The band gap of NaAu(IO₃)₄ (2.6 eV) is narrower than that of YTaO₄ (5.1 eV).

For Sr₂CeIrO₆, the band gap is 0.3 eV.

With a band gap of 0.5 eV, LuFe₂O₄ is a semiconductor.